Band gap
- LiMgBi: 0.4 eV
- Bi2Rb: 0 eV
- Cs3Sb0.48Bi1.52Cl9: 2.88 eV
- BiOBr0.625I0.375: 1.84 eV
- BiGaTeO6: 3.49 eV
- NaBiMo1.5W0.5O8: 3.13 eV
- Bi2InTaO7: 2.81 eV
- Ni3Bi2S2: 0 eV
- KBiO3: 2.04 eV
- Li3Bi: 0.7 eV